Laboratory data

C9H10N2O3 (P-1, 100 K) | experimental | unit cell 9.21 Å³ per atom